Band gap
- ThP: 0 eV
- C2CoTh: 0 eV
- Ir2Si2Th: 0 eV
- AuTh2: 0 eV
- ThGa2: 0 eV
- Ir5Th: 0 eV
- ThC: 0 eV
- Cs2Sn0.25Ti0.75Br6: 1.81 eV
- Ca2.5Sr0.5Ti2O7: 3.9 eV
- Ti0.75Zr0.25: 0 eV